Bandgap
- CuTeCl: 1.4 eV
- GaTe0.65Se0.35: 1.8 eV